The band gap is 0.79 eV for Ba3Sn0.87Bi2.13Se8, 4.9 eV for BaZr0.999Bi0.001O3, 0.8 eV for BiCuSeO, 1.76 eV for BiOBr0.375I0.625, 3.1 eV for Bi₄Ti₃O₁₂ and 0.24 eV for Mg3Sb1.2Bi0.8.